Values from experiment

composition, source, value [Å/GPa]
"CaC6 (R-3m, polycrystal, 295 K): pressure coefficient of lattice constant c, dc/dP (linear fit, 0.1 to 9 GPa)", experimental, -0.081